The energy gap is 1.88 eV for BaHf0.331Zr0.669S3, 2.21 eV for Cu₂MnGeS₄, 2.08 eV for AgAsS₂, 1.65 eV for GeS, 2.78 eV for CsGaS₃ and 3.1 eV for Cs₄GeP₄S₁₂.